Measured properties

[measured] Zn2SiO4 (R-3, polycrystal): static permittivity = 6.6
[measured] SmTiTaO6 (Pnma, 97% dense): static permittivity = 41.8
[measured] Ca0.5Sr0.5MnO3 (Pnma): static permittivity = 36
[measured] AsI3 (R-3, along c): static permittivity = 4.7
[measured] Sr5Ta4O15 (P-3m1, powder): static permittivity = 43.5
[measured] LaScO3 (Pnma, film, along b): static permittivity = 32
[measured] MgSiO3 (Pbca, along c, 60 K): static permittivity = 7.293